The forbidden gap of Ca2Al3Si4 is 0 eV, as it is metallic.

For KCa2Fe4As4F2, the forbidden gap is zero.

CaMg2AlN3 is known to have a forbidden gap of approximately 3.54 eV.

With a forbidden gap of 1.88 eV, Ca5Sb2(NH)2 is a semiconductor.

CaMg1.42Zn0.58N2 is characterized by a forbidden gap of around 2.8 eV.

For SrCaTa2(NO2)2, $E_g$ = 2.35 eV.